Experimental results

- ZrC (Fm-3m, polycrystal): Solid solubility limit of VC in rock-salt ZrC (V replacing Zr), in mol% VC, in ceramics hot-pressed at about 1900 degC; V beyond this amount does not dissolve, so mixing is unfavourable: value (measured) 1.8 mol% VC